Band gap
- BaHf0.176Zr0.824S3: 1.88 eV
- KHfCuSe₃: 1.3 eV
- NiHf₂: 0 eV
- HfGe: 0 eV